Band gap
- PrPt₂B₂C: 0 eV
- SnB₂O₃F₂: 5.1 eV